What is the forbidden gap of Sr2InO3CuSe? It is 1.88 eV.

Strontium monoxide (SrO) ($E_g$ = 5.8 eV) is an insulator.

How wide is the forbidden gap in SrCdSnSe4? It's approximately 1.54 eV.

How wide is the forbidden gap in Sr1.3Pb0.7GeSe4? It's 1.65 eV.

Sr3Ti2O5F4 has a forbidden gap of 3.51 eV.

Take the forbidden gap of SrTb2S4 to be 2.88 eV.

Consider SrBiClO2, which has a forbidden gap of 3.5 eV.

For lithium strontium hexafluoroaluminate (LiSrAlF6), the forbidden gap is about 10.4 eV.

Ag2SrSiS4 ($E_g$ = 2.08 eV) is a semiconductor.

Strontium metaniobate (SrNb2O6) has a 4.18 eV forbidden gap.